C9H5CdN2O6 (C2/m, 295 K) | experimental | unit cell 10.63 Å³ per atom
C12H9N2 (P-1, 293 K) | experimental | unit cell 10.12 Å³ per atom